Measured properties

[experimental] LaCrGe3 (P63/mmc, 2 K): Saturated moment per Cr atom in the ferromagnetic state at 2 K, field along the easy c axis, extrapolated to zero field: value = 1.25 muB per Cr